Li2CoSnS4 is a semiconductor whose energy gap is 2.42 eV. CoCr2O4's energy gap is around 2.5 eV. Co2CrAl has an energy gap of 0 eV. It is a metal. UCo2Ge2 has no energy gap: it is a metal.